The band-gap energy is 4.9 eV for Cs2NaInCl6, 2.64 eV for Cs2NaVCl6, 0 eV for CsFe2As2, 2.25 eV for CsSbS6, 3.0 eV for Cs3Sb2Cl9 and 2.47 eV for Cs3Bi1.2Sb0.8Br9.